| Compound | E_g (eV) |
|---|---|
| YPtSb | 0.16 |
| LaPt₂Ge₂ | 0 |
| SrPt₄Ge₁₂ | 0 |
| BaSbPt | 0 |